| Crystal | $E_g$ (eV) |
|---|---|
| rubidium hexaiodotellurate | 1.43 |
| rubidium metavanadate | 3.1 |
| RbPb2Cl5 | 4.83 |
| rubidium germanium bromide | 2.74 |
| RbZnAgS2 | 2.05 |
| RbPb2Nb3O10 | 2.6 |
| Rb4GeP4S12 | 3.0 |
| Rb2PdC2 | 2.77 |
| Rb3Ti3P5O20 | 3.54 |
| RbCuTeS3 | 1.95 |